Laboratory data

compound, source, unit cell
Ge3Rh5 (Pbam), experimental, "a = 5.42 Å, b = 10.32 Å, c = 3.96 Å"
Cr4Ga17Pt (R3m), experimental, "a = 8.03 Å, c = 19.65 Å"
"SrHfS3 (Pnma, 300 K)", experimental, "a = 8.5 Å, b = 3.8 Å, c = 13.89 Å"
"CdS (F-43m, nanostructure)", experimental, a = 5.79 Å
"NdInO3 (Pnma, powder)", experimental, "a = 5.9 Å, b = 8.13 Å, c = 5.63 Å"
SmZnPO (R-3m), experimental, a = 3.95 Å
Cu3SbS4 (I-42m), experimental, "a = 5.38 Å, c = 10.75 Å, 19.5 Å³ per atom"
Mg2Ni (P6222), experimental, "a = 5.21 Å, c = 13.24 Å, 17.3 Å³ per atom"
"C20H17ClN2O4 (P1, 296 K)", experimental, "a = 5.71 Å, b = 9.01 Å, c = 9.45 Å"
"Ba2Si2PbSO10 (Pnma, 296 K)", experimental, "a = 7.25 Å, b = 5.48 Å, c = 24.35 Å, 15.1 Å³ per atom"
"Pr2CuO4 (I4/mmm, powder, 293 K)", experimental, "a = 3.96 Å, c = 12.24 Å"
"CaPd2Al3 (P6/mmm, hexagonal YNi2Al3 type, 300 K)", experimental, "a = 9.36 Å, c = 4.24 Å"
"MgCrFeO4 (Fd-3m, 295 K)", experimental, a = 8.36 Å
TlBiS2 (R-3m), experimental, c = 21.87 Å
"Sr6BP5O20 (I-4c2, 298 K)", experimental, "a = 9.78 Å, c = 19.01 Å, 14.2 Å³ per atom"
"La4Mn2As5 (P-3m1, 295 K)", experimental, "a = 4.33 Å, c = 17.79 Å"